It takes about 2.95 eV to lift an electron across the band gap of Na2Te3Mo3O16. NaF has a band gap of approximately 11.5 eV. For NaFe(WO4)2, the band gap is 2.3 eV. The band gap in Na3Sb amounts to 1.1 eV. NaZrCuS3's band gap is approximately 1.4 eV. Na2CuSbS3 has a 1.8 eV band gap.